Values from experiment

formula, source, value [muB per Ir]
"Sr2RuO4 (I4/mmm, polycrystal): Approximate effective paramagnetic moment induced per Ir atom substituted for Ru in polycrystalline Sr2Ru1-xIrxO4 at x of about 0.05 (not an ordered moment)", measured, 2